Li2NiSn3S8 is a semiconductor whose bandgap is around 1.35 eV. The bandgap of CsNiCl3 is about 3.51 eV. FeNi2Se4 has a bandgap of 0 eV. It is a metal. CeNi2Ge2 has no bandgap: it is a metal.